CuCd2InSe4 has a 1.05 eV band gap.

CsCdCl3 possesses a band gap of approximately 4.75 eV.

The band gap in CsCdGdSe3 amounts to 2.6 eV.

For ZnCd2Se3, $E_g$ = 1.99 eV.

CdMo6S8 is metallic, so its band gap is 0 eV.

It takes 1.51 eV to lift an electron across the band gap of Cd0.9766Zn0.0234Te.